Consider Cs3Bi2Br6.75Cl2.25, which has a gap of about 2.67 eV. With a gap of 3.6 eV, mercuric bromide (HgBr₂) is a wide-gap material.